H2
Band gap: 15.0 eV

C28H20F4N6
Band gap: 0.81 eV

Mg2NiH4
Band gap: 1.68 eV

C14H14N2O2
Band gap: 2.5 eV

NH4H2PO4
Band gap: 6.8 eV

C6H6
Band gap: 8.0 eV

TiH2
Band gap: 0 eV

Na2HC3N3O3
Band gap: 5.06 eV

Mn3As2H26S8N10
Band gap: 2.46 eV

LaH3
Band gap: 1.87 eV